It takes 2.77 eV to lift an electron across the band gap of Rb₂PdC₂. ErPd₂Sn is a metal, with no band gap.